Ruthenium metal is a metal, with no forbidden gap. Take the forbidden gap of YRuO3 to be 0.07 eV. Eg(RuS1.95) = 1.36 eV. What is the forbidden gap of Ru2Ge3 (high-temperature)? It is around 0.34 eV. LaRu3Si2 has no forbidden gap: it is a metal. What is the forbidden gap of VRu? It has none, as it is a metal. Eg(CeRu4P12) = 0.08 eV. The forbidden gap of RuW is 0 eV, as it is metallic. What is the forbidden gap of CeRu3Si2? It has none, as it is a metal. Pb2Ru2O6.5 is a metal (Eg = 0 eV).